Some typical values of the energy gap are 0 eV for CeCo₃B₂, 4.0 eV for K₃Ta₃B₂O₁₂, 3.1 eV for BS, 10.33 eV for SrB₄O₇, 0 eV for YRu₂B₂C and 2.0 eV for BC₂N.